Laboratory data

Ir (Fm-3m, film, Fuchs, 295 K) by measurement -> product of resistivity and mean free path 3.8 10⁻¹⁶ Ω m²